Sc3FeC4 has no bandgap: it is a metal.

The bandgap of Ba3Sc2Cu2Se2O5 (3.09 eV) is narrower than that of Y3Sc2Al3O12 (6.0 eV).

How wide is the bandgap in Gd1.05Sc0.95Se3? It's 1.2 eV.

What is the bandgap of ScCu? It has none, as it is a metal.

Sc5Si3 has no bandgap: it is a metal.

The conduction band of PrScO3 lies 4.74 eV above its valence band.

For Sr3Sc2Cu2S2O5, $E_g$ = 3.14 eV.

What is the bandgap of Ba2ScSbO6? It is approximately 4.2 eV.

Ir4Sc5Si10 is a metal ($E_g$ = 0 eV).